Values from experiment

ZnGeGaN3 (P63mc, diffuse reflectance) was studied experimentally, and its band gap equals 3.03 eV.